Table 4. Energy gap of some solids
Material	E_g (eV)
TlSbP2S6	2.34
Tl4GeSe4	1.6
TlS2	1.4
Tl2SnSe3	1.3